Band gap
- AgMnO2: 1.43 eV
- Ag2CdSiS4: 2.56 eV